LaCo2P2 is metallic, so its energy gap is 0 eV. Rh3La7 is a metal, with no energy gap. The energy gap of LaO is 0 eV, as it is metallic. LaPt5 has an energy gap of 0 eV. It is a metal. LiLaMgWO6 has an energy gap of about 3.7 eV. LaGe has no energy gap: it is a metal. Consider SrLa4Ti4O15, which has an energy gap of 3.82 eV. Kr is an insulator with an energy gap of 11.61 eV. The accepted value for the energy gap of K2Ag2GeSe4 is about 2.0 eV. KF is an insulator with an energy gap of 10.8 eV.